HfS1.2Se0.8 possesses an energy gap of 1.66 eV. The energy gap is 3.71 eV in LiLaSiS4, against 0.69 eV in CoSbS. The conduction band of Cu2SrSiS4 lies 3.04 eV above its valence band. It takes approximately 2.71 eV to lift an electron across the energy gap of Na2ZnSn2S6. For Cu2MnSnS4, E_g = 1.59 eV. The energy gap of PuS is approximately 0.24 eV. For PrSF, E_g = 2.6 eV. BaBiBS4's energy gap is approximately 2.34 eV. Another example is CdSc2S4, with an energy gap of approximately 2.3 eV.